Si₃(BiO₃)₄ has a wider bandgap (4.35 eV) than CdSiP₂ (2.2 eV).

The conduction band of ZnSiP₂ lies 2.1 eV above its valence band.

Al₄SiC₄ (E_g = 2.5 eV) is a semiconductor.